Band gap
- Cs2SnCl4.86Br1.14: 4.03 eV
- Cu2O: 2.1 eV
- Mg2Cu: 0 eV
- LaNi4Cu: 0 eV
- YbPdCu4: 0 eV
- RbCuTeS3: 1.95 eV
- CsCuTeS3: 2.15 eV
- BaPrCuS3: 2.1 eV
- CuNbN2: 1.3 eV
- CsHfCuS3: 1.7 eV